| Crystal | $E_g$ (eV) |
|---|---|
| BaGa₂Sb₂ | 0.35 |
| Ba₂AlSbS₅ | 2.57 |
| BaPS₃ | 4.3 |
| barium digermanide | 1.0 |
| barium triselenide | 1.6 |
| Ba₂MgMoO₆ | 2.7 |